Measured properties

composition	direction of the moments (measured)
GeNdSc (I4/mmm, at 4 K, by neutron diffraction, on a powder)	about 70° from c, towards [110]
EuAuAs (P63/mmc, at 2 K, from magnetisation curves, on a single crystal)	in the basal plane
CoTiO3 (R-3)	in the basal plane
UGa2 (P6/mmm, on a single crystal)	along [100]
NdCo2Si2 (I4/mmm, of the Nd moments, at 4.2 K, by neutron diffraction, on a powder, for Nd)	along c
B6Co12Ho (R-3m, below 76 K, by magnetometry and neutron diffraction)	along c
VF2 (P42/mnm, in a spiral along the c axis, at 1.3 K, by neutron diffraction, on a powder and single crystals)	in the basal plane
ErCo2Ge2 (I4/mmm, of the Er moments, on a polycrystal, for Er)	in the basal plane